Experimental results

VOPO4(H2O)2 (P4/nmm, powder, tetragonal layered, 300 K) by measurement -> unit cell a = 6.214 Å
Ce3TiSb5 (P63/mcm, 295 K) by measurement -> unit cell a = 9.428 Å, c = 6.232 Å, 26.65 Å³ per atom
Ba3Nb2ZnO9 (P-3m1) by measurement -> unit cell a = 5.782 Å, c = 7.097 Å
Dy2Ir2O7 (Fd-3m, powder, pyrochlore, 295 K) by measurement -> unit cell a = 10.205 Å
CdSbS2Cl (Pnma, 293 K) by measurement -> unit cell a = 9.585 Å, b = 3.991 Å, c = 12.443 Å, 23.80 Å³ per atom
CsHPt2S4O16 (P21/c) by measurement -> unit cell 14.56 Å³ per atom
Na2Cu(CO3)2 (P21/c, powder) by measurement -> unit cell b = 8.171 Å
Cs3GeF7 (P4/mbm) by measurement -> unit cell a = 8.402 Å, c = 6.253 Å, 20.06 Å³ per atom
V0.9Mo0.1O2 (P42/mnm, tetragonal rutile-type (average structure), 300 K) by measurement -> unit cell a = 4.575 Å, c = 2.86 Å
BaTm2Se4 (Pnma, 110 K) by measurement -> unit cell a = 12.605 Å, b = 4.131 Å, c = 14.919 Å, 27.75 Å³ per atom
Ba3NbFe3Ge2O14 (P321, powder, 295 K) by measurement -> unit cell a = 8.607 Å, c = 5.269 Å
Rb2CO3 (P21/c) by measurement -> unit cell 17.98 Å³ per atom
Ba3Dy4O9 (R3) by measurement -> unit cell a = 6.129 Å, c = 25.282 Å, 17.13 Å³ per atom
C7H6CoN4 (C2/c, 298 K) by measurement -> unit cell 12.00 Å³ per atom
RbNdTe2 (R-3m) by measurement -> unit cell a = 4.598 Å
Sn2H3CPO3Cl2 (P-1, 293 K) by measurement -> unit cell 16.33 Å³ per atom